| compound | value [1 (c/a ratio)], measured |
|---|---|
| Ti2O3 (R-3c, film): Critical hexagonal c/a ratio above which Ti2O3 turns from a narrow-gap semiconductor into a semimetal when c is elongated along [0001] and a contracts (unstrained bulk: 2.639 at room temperature). From resistive transitions of films deformed by their growth conditions, not by an applied uniaxial stress, with c/a corrected to the transition temperature using the bulk thermal expansion | 2.68 |